BaFMgBi (Eg = 0.9 eV) is a semiconductor. Consider Mg3Sb1.5Bi0.5, which has an energy gap of approximately 0.28 eV. The valence and conduction bands of Cd0.45Mg0.55Se are separated by approximately 2.82 eV. The energy gap of Mg₂In is 0 eV, as it is metallic. Ca₂MgSi₂O₇ has an energy gap of 7.0 eV. Ca0.999Eu0.001MgSi2O6 is an insulator. Its energy gap is about 7.9 eV. Mg2Ge0.6Si0.4 is a semiconductor whose energy gap is about 0.75 eV. The valence and conduction bands of MgSe are separated by around 4.05 eV. Mg₂PN₃'s energy gap is 5.0 eV. What is the energy gap of CaMg₂AlN₃? It is 3.54 eV.